Cs2SnI5.28Cl0.72 is characterized by a band gap of approximately 1.38 eV. With a band gap of 3.79 eV, ThNCl is a wide-gap material.